Take the band gap of CuIn₅Te₈ to be 0.94 eV. PtBiTe has no band gap: it is a metal. Eg(GaSe0.7Te0.3) = 1.79 eV. K₂Cd₂Te₃ has a 1.93 eV band gap. For NaScTe₂, the band gap is approximately 1.2 eV. Consider HgIn₂Te₄, which has a band gap of 0.86 eV.